LN's band gap is 4.0 eV. The band gap of lithium gallium ditelluride (LiGaTe₂) (2.31 eV) is narrower than that of lithium tungsten oxide (4.1 eV). Li0.016Ni0.984O is a wide-gap material with a band gap of 3.85 eV. What is the band gap of Li₄CdSn₂S₇? It is about 2.59 eV. Li₂BaSnS₄ has a wider band gap (3.07 eV) than lithium peroxide (3.0 eV). The accepted value for the band gap of LiCdP is approximately 1.3 eV. Li₂CuMo₂O₈ possesses a band gap of approximately 1.54 eV. The accepted value for the band gap of lithium metagermanate (Li₂GeO₃) is 6.0 eV.